The forbidden gap is 0 eV for Y3Ni, 0 eV for YbNi4P2, 0 eV for dinickel silicide (Ni2Si), 0.1 eV for U3Bi4Ni3, 3.84 eV for Li0.031Ni0.969O, 0.4 eV for lithium nickelate, 0 eV for YbNi2, 3.5 eV for Ni(HO)2, 0 eV for Y2Ni7 and 0 eV for CsNi2Se2.